Another example is Th3P4, with a forbidden gap of around 0.43 eV.

ThTl3 is a metal ($E_g$ = 0 eV).

The forbidden gap in ThSeO amounts to about 1.65 eV.

Fe3Th7 is metallic, so its forbidden gap is 0 eV.

SeTh is metallic, so its forbidden gap is 0 eV.

ThIr is a metal ($E_g$ = 0 eV).